The valence and conduction bands of Mg2Ge0.6Si0.4 are separated by about 0.75 eV. Ba0.35Sr0.65Si2 and gadolinium orthosilicate have forbidden gaps of 1.15 and 5.95 eV, respectively. The forbidden gap in Ba2Si5N8 amounts to 4.43 eV. The forbidden gap in Mg2Ge0.4Si0.6 amounts to around 0.75 eV. Palladium monosilicide (PdSi) is metallic, so its forbidden gap is 0 eV. How wide is the forbidden gap in Cd4SiS6? It's approximately 2.75 eV. What is the forbidden gap of Er2Al3Si2? It has none, as it is a metal. LaRhSi3 is a metallic conductor, and has no forbidden gap. It takes approximately 4.9 eV to lift an electron across the forbidden gap of BaYSi4N7.